| compound | value [degrees], lab-measured |
|---|---|
| NaNbO3 (R3c, powder, 5 K): Antiphase tilt angle of the NbO6 octahedra about the threefold axis in R3c NaNbO3 with 17% of the Na replaced by K, at 5 K (the angle itself, not a change) | 10.38 |
| C22H14 (P-1, powder): Triclinic angle alpha (between b and c, cell with a < b < c) of pentacene at 4.96 GPa hydrostatic pressure, up from 76.109 degrees at ambient pressure | 80.405 |
| LaNiO3 (R-3c, powder, 295 K): Ni-O-Ni bond angle at room temperature in rhombohedral La0.8Eu0.2NiO3, with 20% of La replaced by Eu, uncertainty 0.6 degrees; it is down from 165.1 degrees in undoped LaNiO3, while the Ni-O bond stays at 1.934 A | 163.8 |